The bandgap is 0.11 eV for Li2RuO3, 1.9 eV for PbO (tetragonal), 3.12 eV for Ba2SrSc2Cu2S2O5 and 0 eV for PdCoO2.